Laboratory data

| formula | value [muB per formula unit], measured |
|---|---|
| Mn3Ga (I4/mmm, film, 300 K): Net moment at 300 K of a (001) Mn3Ga film under biaxial in-plane tension (not uniaxial) from a Cr buffer (nominal mismatch 4.2%, c shortened to 696 pm): the same as the 0.81 of a film grown on MgO at the same temperature with a bulk-like c of 707 pm. Another layer on Cr (c = 700 pm) gave 1.30, which the authors ascribe to disorder | 0.81 |
| UCoGa (P-62m, 1.8 K): Spontaneous ferromagnetic moment along c at 1.8 K under 0.73 GPa of hydrostatic pressure (compression, not biaxial strain), down from 0.56 muB per formula unit at ambient pressure | 0.53 |
| EuAl4Si2Rh (P4/mmm, 1.8 K): Remanent magnetization along c at 1.8 K (one third of saturation) with all of the Rh in EuRhAl4Si2 replaced by Ir; the same value is reported for the unsubstituted crystal, so it is unchanged | 2.3 |
| Mn3Ge (P63/mmc, in the basal plane, 300 K): Spontaneous weak ferromagnetic moment per formula unit at 300 K, field in the basal plane, of antiferromagnetic Mn-deficient Mn2.94Ge (the net moment itself, not a change) | 0.017 |